Another example is Cs2Sb2Sn3S10, with a band gap of around 2.34 eV. The valence and conduction bands of Pb7Sb8S19 are separated by about 1.4 eV. TlMo6S8 has a band gap of 0 eV. It is a metal. The conduction band of K2Cu2ThS4 lies approximately 2.17 eV above its valence band. For CdSc2S4, Eg = 2.3 eV. Eg(Sm2Ti2S2O5) = 2.0 eV.